| Compound | E_g (eV) |
|---|---|
| RbGeCl3 | 3.9 |
| RbZn4As3 | 0.58 |